How wide is the energy gap in GaFeO3? It's around 2.7 eV.

Y3GaS6 is known to have an energy gap of approximately 2.88 eV.

Take the energy gap of Gd3Ga3Al2O12 to be approximately 5.96 eV.

Consider Cu0.665Ga0.635Ge0.36S2, which has an energy gap of 2.28 eV.

The accepted value for the energy gap of GaSe0.32Te0.68 is 1.77 eV.

LiGaO2 is an insulator. Its energy gap is around 5.6 eV.